[lab-measured] PbTaSe2 (P-6m2, hexagonal non-centrosymmetric P-6m2, 300 K): unit cell = c = 9.35 Å
[lab-measured] KCd4As3 (R-3m): unit cell = c = 36.069 Å
[lab-measured] Zr0.25Ti0.75Al3 (I4/mmm): unit cell = a = 3.94 Å, c = 16.84 Å
[lab-measured] Mn6Ni16Si7 (Fm-3m, powder, Mg6Cu16Si7-type cubic G-phase, 298 K): unit cell = a = 11.15 Å
[lab-measured] Ga2TeSe2 (I41md): unit cell = a = 7.261 Å, c = 10.72 Å, 28.26 Å³ per atom
[lab-measured] TiB2 (P6/mmm): unit cell = a = 3.03 Å, c = 3.23 Å
[lab-measured] LaScSi (I4/mmm, powder, 300 K): unit cell = c = 16.051 Å
[lab-measured] ZnFe1.98La0.02O4 (Fd-3m, doped, cubic spinel): unit cell = a = 8.424 Å
[lab-measured] NaCu0.5Sn1.5O4 (Pnma, 298 K): unit cell = a = 9.477 Å, b = 3.101 Å, c = 11.084 Å
[lab-measured] CsSbSe2 (P21/c): unit cell = 35.65 Å³ per atom
[lab-measured] Ti2CrO5 (C2/c): unit cell = 10.37 Å³ per atom
[lab-measured] Th2TeN2 (I4/mmm): unit cell = a = 4.094 Å, c = 13.014 Å, 21.81 Å³ per atom